| Material | Eg (eV) |
|---|---|
| Co₄Sc₅Si₁₀ | 0 |
| dimagnesium cobalt pentahydride | 2.0 |
| Co₂Sc | 0 |
| Li₂Co(WO₄)₂ | 2.96 |
| cobalt(II) tantalate (CoTa₂O₆) | 3.22 |
| cobalt titanium trioxide (CoTiO₃) | 2.25 |
| LaCo₂P₂ | 0 |
| Sr₂CoGe₂S₆O | 2.77 |
| Co(SiP)₃ | 1.46 |
| CoGeY | 0 |